CuInTe2 (I-42d, polycrystal, 2e+18 carriers per cm³, Hall, 295 K) by measurement -> hole mobility 130 cm²/(V s)
PbS (Fm-3m, Hall, 295 K) by measurement -> hole mobility 610 cm²/(V s)
Ge0.985Ti0.015Te (R3m, 7.1e+20 carriers per cm³, Hall, 295 K) by measurement -> hole mobility 39 cm²/(V s)
AgBr (Fm-3m, drift, 295 K) by measurement -> hole mobility 1 cm²/(V s)
SnS (Pnma, polycrystal, 9e+14 carriers per cm³, Hall, 295 K) by measurement -> hole mobility 7.3 cm²/(V s)
Pb0.3Sn0.7Se0.3Te0.7 (Fm-3m, 2.2e+20 carriers per cm³, Hall, 295 K) by measurement -> hole mobility 75 cm²/(V s)
Cu3BiS3 (P212121, film, 2e+16 carriers per cm³, Hall, 295 K) by measurement -> hole mobility 4 cm²/(V s)